Values from experiment

| formula | unit cell, lab-measured |
|---|---|
| K2Ni2S3O12 (P213) | a = 9.84 Å, 12.5 Å³ per atom |
| CaSi2 (R-3m, 3-layer polytype, powder) | a = 3.83 Å, c = 15.88 Å |
| BeI2 (I41/acd) | a = 12.19 Å, c = 21.32 Å, 33.0 Å³ per atom |
| C6H11O3N3 (P21, 296 K) | 9.5 Å³ per atom |